| Material | $E_g$ (eV) |
|---|---|
| Na₂Ga₂GeS₆ | 3.29 |
| Ti₂GeC | 0 |
| CoGeTe | 0.6 |
| GeNb₂ | 0 |